Consider Cs2Tl2Cl6, which has a band gap of about 2.5 eV. Another example is AgTlTe2, with a band gap of 0.6 eV. The accepted value for the band gap of TlSbSe2 is 0.82 eV. Thallium selenoiodide's band gap is 1.86 eV. Thallium monosulfide (TlS) exhibits a band gap of 0.9 eV. With a band gap of about 1.8 eV, InTlSnS4 is a semiconductor. Take the band gap of thallium bismuth sulfide (TlBiS2) to be about 0.4 eV. Elemental thallium (Tl) is a metallic conductor, and has no band gap. Tl2TeBr6 is a semiconductor whose band gap is around 2.06 eV. PbTl2 is a metallic conductor, and has no band gap.